The band gap of Ba1.25Sr0.75ZnWO6 is about 3.34 eV. Na2SrSnS4 is a wide-gap material with a band gap of about 3.12 eV. The band gap is 2.2 eV in Sr3Fe2Cl2O5, against 1.0 eV in SrB6. SrPdGe3 is a metal, with no band gap. Consider SrSi2O2N2, which has a band gap of about 5.88 eV.